formula, source, value [muB]
Fe (Im-3m): Local magnetic moment on a dilute substitutional Ru atom in bcc Fe; positive means parallel to the host Fe magnetisation, measured, 0.8
"CrTe (P63/mmc, 2 K): Saturation moment per Cr atom of bulk CrTe in its ferromagnetic state (Cr spins parallel) at 2 K", measured, 2.3
"NaMnF4 (P21/c, powder): Weak net ferromagnetic moment per formula unit from slight spin canting in the antiferromagnetic state below 13 K, from powder magnetization extrapolated to zero field and zero temperature", measured, 0.16
"CrAs (Pnma, powder, 4 K): Ordered Cr moment in helimagnetic CrAs compressed by 0.4 GPa of hydrostatic pressure (not biaxial strain), at 4 K; 1.724 muB at ambient pressure", measured, 1.71
"CsCoCl3 (P63/mmc, powder, 4.2 K): Ordered moment per Co atom at 4.2 K, from powder data (±0.3), in the antiferromagnetic state with spins along c alternating in sign from one Co plane to the next", measured, 3
"Sr2Cr3(AsO)2 (I4/mmm, powder): Low-temperature saturated ordered moment per Cr in the Cr2As2 layers (4d site); checkerboard antiferromagnetic order within a layer, parallel between layers, moments in the ab plane", measured, 2.68
"CaMnO3 (Pnma): Ordered magnetic moment per Mn atom in the G-type antiferromagnetic ground state of undoped CaMnO3 (each Mn antiparallel to its six nearest Mn neighbours, spins along c of Pnma)", measured, 2.84
"LaCo0.99Mn0.01O3 (R-3c, doped, perovskite, 1.8 K): dopant-induced moment per Mn at 7 T (not saturated), undoped background subtracted", measured, 7
"Mn5Si3 (P63/mcm, powder, 20 K): Magnitude of the ordered moment at 20 K on the second of two magnetically distinct 4d chain sites (site average, about 76% Fe and 23% Mn) in antiferromagnetic Mn3Fe2Si3, with 40% of Mn replaced by Fe", measured, 0.83
"MnGaPt (P63/mmc, powder, 150 K): Ordered moment magnitude per Mn atom at 150 K in the canted state (spins tilted 24 degrees from c, in opposite directions in successive Mn planes)", measured, 2.7
"Mn3Pt (Pm-3m, powder, 77 K): Ordered moment per atom (±0.4 muB), averaged over Mn and Fe, at 77 K in triangular antiferromagnetic Mn2.36Fe0.60Pt1.04 (Fe on about 20% of the Mn sites), against 3.0±0.3 muB per Mn in undoped Mn3Pt", measured, 2.6
"CrAu4 (I4/m): Size of the local magnetic moment per Cr atom (one per formula unit) in antiferromagnetic, chemically ordered CrAu4; tabulated as the experimental m_s, separately from the paramagnetic effective moment, and not a net magnetisation", measured, 3.2
"Co (Fm-3m, film): Spin moment induced per Pt atom (positive is parallel to Co) in L1_0-ordered CoPt, the stack of one Co plane and one Pt plane alternating along [001] (n = 1)", measured, 0.35
"Cr2NiO4 (Fd-3m, powder, 2 K): Mean ordered moment per tetrahedral-site (Ni/Cu) atom at 2 K, antiparallel to the net Cr moment, with 30% of the Ni replaced by Cu, against 1.83(9) muB in undoped NiCr2O4 (spinel orthorhombically distorted at 2 K)", measured, 1.82
"MnAsRh (P-62m, 6 K): Total ordered moment per Mn atom at 6 K in the non-collinear antiferromagnetic ground state (AF I: ferromagnetic (001) Mn planes, period 4c)", measured, 3.55
"LaCo0.99Fe0.01O3 (R-3c, doped, perovskite, 1.8 K): dopant-induced moment per Fe at 7 T, undoped background subtracted", measured, 5
"CeB6 (Pm-3m, powder, 1.4 K): Antiferromagnetically ordered moment per rare-earth site (average over Ce and Nd) at about 1.4 K in Ce0.5Nd0.5B6, with 50% of Ce replaced by Nd, as the vector sum of the incommensurate and (0,0,1/2) components (each uncertain by 35-50%)", measured, 0.62
"Mg(MnSn)6 (P6/mmm, powder, 2 K): Ordered moment per Mn atom at 2 K in the ferromagnetic state (all Mn planes parallel, moments in the basal plane)", measured, 2.32
"Al(FeB)2 (Cmmm, powder, 8 K): Antiferromagnetic component, k = (0,0,1/2), of the ordered moment per Fe/Mn site at base temperature, with Mn on 19% of the Fe sites; none is seen at 0 or 9.6% Mn", measured, 0.24
"MnBiO3 (C2/c, powder, 20 K): Ordered moment per Mn atom in collinear ferromagnetic BiMnO3 at 20 K, spins along [010] (uncertainty 0.3 muB)", measured, 3.2
"MnSb (P63/mmc, 10 K): Ordered moment of one lattice (2a) Mn atom in the ferromagnetic state at 10 K, spins parallel and perpendicular to c, in a crystal with 0.13 interstitial Mn per formula unit whose moments are antiparallel", measured, 3.54
"Hf(MnSn)6 (P6/mmm, powder, 300 K): Ordered moment per Mn atom at 300 K by neutron diffraction, in the collinear antiferromagnetic state (ferromagnetic Mn planes stacked + + - - along c, c doubled, moments in the plane)", measured, 2.05
"FePd3 (Pm-3m): Induced magnetic moment on one Pd atom, parallel to Fe, of L12-ordered (Pm-3m) FePd3, the unchanged phase; the chemically disordered fcc phase (A1, Fm-3m) has 0.345 muB in the same table", measured, 0.42
"CoPt (P4/mmm, film): Spin moment on each Co atom in ferromagnetic L1_0 CoPt (Co spins parallel), from X-ray magnetic circular dichroism; orbital part not included", measured, 1.75